Values from experiment

Q: What thermal conductivity has been measured for ZrTe5 (Cmcm, give or take 1, along a, at room temperature, by time-domain thermoreflectance, on a single crystal)?
A: 4 W/(m K).

Q: What thermal conductivity has been measured for CrGeTe3 (R-3, polycrystal, subtracted, 300 K)?
A: 1.477 W/(m K).

Q: What thermal conductivity has been measured for Zr1.12Ir0.98Sb0.90 (F-43m, 97% dense, 300 K)?
A: 9.5 W/(m K).

Q: What thermal conductivity has been measured for VFeSb (F-43m, 300 K)?
A: 13 W/(m K).